Band gap
- Ba2B5O9Cl: 6.56 eV
- CsPb2Cl5: 4.27 eV
- NbS2Cl2: 1.89 eV
- BaZn(TeO3)Cl2: 4.48 eV
- Pb2Pd(SeO3)2Cl2: 1.96 eV
- potassium chlorate (KClO3): 8.0 eV
- gadolinium sesquichloride (Gd2Cl3): 0.85 eV
- Bi2ClIO2: 1.86 eV
- caesium nickel chloride (CsNiCl3): 3.51 eV
- Gd3WO6Cl3: 3.65 eV